MoRh2 is a metal ($E_g$ = 0 eV).

LaRhSi3 is a metal ($E_g$ = 0 eV).

Rh2Y3 has no bandgap: it is a metal.

What is the bandgap of Zr4Rh2O? It has none, as it is a metal.

What is the bandgap of NpRh3? It has none, as it is a metal.

For Rh3Si5Y2, the bandgap is zero.

For Rh2O3 (I), $E_g$ = 1.4 eV.

LaRhP is metallic, so its bandgap is 0 eV.

Rh2Te is a metal ($E_g$ = 0 eV).

RhW is a metal, with no bandgap.